Values from experiment

In the laboratory, YI3 (R-3, powder) shows a unit cell of a = 7.5 Å.

According to lab measurements, CeBe13 (Fm-3c, 100 K) has a unit cell of a = 10.38 Å, 10.0 Å³ per atom.

In the laboratory, Co2H6C6N9Cl (Pnma, 90 K) shows a unit cell of a = 7.49 Å, b = 9.94 Å, c = 17.38 Å, 13.5 Å³ per atom.

According to lab measurements, FeH18C2S2N2O12 (P-1, 293 K) has a unit cell of 8.7 Å³ per atom.

In the laboratory, C4H5NO4S (P-1, 150 K) shows a unit cell of a = 6.33 Å, b = 7.47 Å, c = 7.71 Å.

According to lab measurements, CaPHO4 (P21/c, 180 K) has a unit cell of 12.4 Å³ per atom.

In the laboratory, SnC2(SN)2 (P-1) shows a unit cell of b = 5.67 Å.

In the laboratory, TiNi1.52Al5 (I4/mmm) shows a unit cell of a = 3.98 Å, c = 14.07 Å.

In the laboratory, FeOOH (Pnma, goethite, Pnma setting) shows a unit cell of c = 4.58 Å.

In the laboratory, PrFeAsO (P4/nmm, tetragonal ZrCuSiAs type, 300 K) shows a unit cell of a = 3.98 Å.

According to lab measurements, LaSiRu (P4/nmm) has a unit cell of a = 4.21 Å, c = 7.08 Å, 20.9 Å³ per atom.

According to lab measurements, CaAs2HF13 (P21/c) has a unit cell of 13.5 Å³ per atom.